| Compound | Band-gap energy (eV) |
|---|---|
| PbGa4S7 | 3.08 |
| metallic lead (Pb) | 0 |
| Pb3Nb4O13 | 2.95 |
| PbBi2Te4 | 0.2 |
| Tl4PbI6 | 2.35 |
| Ga4Pb4GeS12 | 2.35 |